Ba2LaBiO6 has a 1.6 eV band gap.

Eg(V3O5) = 0.62 eV.

CsGeB3O7's band gap is approximately 5.76 eV.

Bi3Re3O11 has a band gap of 0 eV. It is a metal.

The band gap of Bi3O4Cl is about 2.8 eV.

Eg(BaZn(TeO3)Cl2) = 4.48 eV.

Sr0.95La0.05TiO3 is a wide-gap material with a band gap of around 3.02 eV.

The band gap of Bi2ZnOB2O6 (3.03 eV) is narrower than that of Sr2CaWO6 (3.6 eV).

It takes 3.22 eV to lift an electron across the band gap of BiOCl.